FeGa5U has a bandgap of 0 eV. It is a metal.

CuAl0.5Ga0.5Se2's bandgap is 2.21 eV.

The bandgap in Ga2Sn2S5 amounts to approximately 2.14 eV.

Yttrium gallium garnet (Y3Ga5O12) is known to have a bandgap of approximately 6.6 eV.

Zn0.51Mn0.49Ga2Se4 is known to have a bandgap of about 2.38 eV.

What is the bandgap of manganese gallium selenide? It is 2.5 eV.